Table 6. Bandgap of some solids
Material	Eg (eV)
MoRh2	0
Mo8P5	0
MoIr	0
Cs2Mo12Se14	0
MoRe	0
Fe2Mo3O8	1.0